Forbidden gap
- CeMg2Cu9: 0 eV
- CeCo2Si2: 0 eV